Measured properties

composition	value (measured) [cm3/mol]
YVO4 (I41/amd): Decrease in the molar volume of YVO4 from zircon (I41/amd) to scheelite (I41/a) (zircon minus scheelite; the density rises from 4.24 to 4.74 g/cm3)	5.07
TiN (Fm-3m, powder, 298 K): Molar volume (per mole of Ti) at 298 K of rock-salt Ti(C,N) with C on 58.3% and N on 39.3% of the anion sites, up from 11.48 cm3/mol for nearly pure TiN	11.9
TiN (Fm-3m, powder, 298 K): Molar volume (per mole of Ti) at 298 K of rock-salt TiN with C on 39.4% and N on 59.4% of the anion sites, up from 11.48 cm3/mol for nearly pure TiN	11.75